## Fe (Im-3m): Local magnetic moment on a dilute substitutional Co atom in bcc iron (positive means parallel to the Fe moments)
Measured results
value: 1.9 muB

## YbMnSb2 (P4/nmm, 2 K): Ordered moment per Mn atom at 2 K in the C-type antiferromagnetic ground state (nearest neighbours antiparallel in the ab plane, parallel stacking along c, moments along c)
Measured results
value: 3.48 muB

## CoSn (P6/mmm, 1.7 K): Ordered moment per transition-metal site (average over Fe and Co), along c in the A-type antiferromagnetic state, when 55% of the Co in CoSn is replaced by Fe; pure CoSn is a Pauli paramagnet
Measured results
value: 0.59 muB

## EuO (Fm-3m, film): Saturation moment per Eu of a fully relaxed (zero strain) 170 nm (001) EuO film, the reference for a 10 nm film under +1.0% biaxial tensile strain on the same substrate
Measured results
value: 6.6 muB

## Mn2As (P4/nmm, powder, 295 K): Ordered moment (magnitude) per Mn(II) atom, the square-pyramidal 2c site, in antiferromagnetic Mn2As at room temperature; moments lie perpendicular to c, Mn(II) is antiparallel to the Mn(I) of its three-layer set, and the magnetic cell is doubled along c
Measured results
value: 3.5 muB

## FeAgO2 (P63/mmc, 1.5 K): Amplitude of the ordered Fe moment in the basal plane (along orthorhombic a, the short axis of the ellipse) in the elliptical proper-screw ground state of 2H-AgFeO2 at 1.5 K, which propagates within the triangular Fe planes
Measured results
value: 1.9 muB

## Ba2Y(CuO2)4 (Cmmm): Paramagnetic effective moment from magnetic susceptibility (not an ordered or saturation moment) with Co on 3% of the Cu sites, YBa2(Cu0.97Co0.03)4O8; apparently per Co atom, though the abstract does not state the normalisation
Measured results
value: 3.91 muB

## NiWO4 (P2/c): Ordered moment of one Ni ion in the collinear antiferromagnetic state of NiWO4, from neutron diffraction (uncertainty 0.04 muB; moments lie 19.4 degrees from the c axis in obtuse beta)
Measured results
value: 2.25 muB

## CsVI3 (P63/mmc): Low-temperature ordered magnetic moment per V atom in antiferromagnetic CsVI3 (spins antiparallel along the c-axis chains, 120° triangular arrangement within each V plane), against 3 muB for a full S = 3/2 moment
Measured results
value: 1.64 muB

## Na3Co2SbO6 (C2/m, polycrystal): Saturation moment per Co (spin plus orbital, powder average) at 2 K with the spins driven parallel by a field above 5 T, after removing the linear Van Vleck term
Measured results
value: 2.27 muB

## BaMnF4 (Cmc21): Ordered moment of one Mn2+ ion in the antiferromagnetic state of BaMnF4 (below 26 K), with the spin axis about 9 degrees from the long b axis
Measured results
value: 4.8 muB

## MnGeO3 (C2/c, powder, 4 K): Ordered moment per Mn atom at 4 K in antiferromagnetic monoclinic (C2/c) MnGeO3, with the M1 and M2 sites constrained to be equal (k = 0, magnetic group C2'/c, collinear spins in the a-c plane, antiparallel within and between the M1 chains)
Measured results
value: 4.29 muB

## Al(FeB)2 (Cmmm, powder, 8 K): Ordered ferromagnetic moment along a per Fe/Mn site at base temperature, with Mn on 9.6% of the Fe sites; 1.30 muB without Mn
Measured results
value: 1.25 muB

## BaLa2MnS5 (I4/mcm, powder, 7 K): Ordered moment per Mn2+ ion at 7 K, lying along c, in the collinear antiferromagnetic state with propagation vector k = (1/2, 1/2, 1/2)
Measured results
value: 4.21 muB

## Co23B6 (Fm-3m, powder, 6 K): Ordered moment at 6 K on the 8c metal site (the site Mn prefers; about 80% Mn and 20% Co, averaged over both) in Co23B6 with about 3 of the 23 Co atoms replaced by Mn; positive means parallel to the net magnetization
Measured results
value: 2.22 muB

## La(MnGe)2 (I4/mmm, 2 K): Antiferromagnetic component (55 degrees from c) of the canted ordered Mn moment at 2 K in LaMn1.625Fe0.375Ge2, with 18.75% of the Mn replaced by Fe
Measured results
value: 2.61 muB